CuBi(PSe₃)₂ is known to have a band gap of around 1.2 eV.

The accepted value for the band gap of SrCuO₂ is 1.42 eV.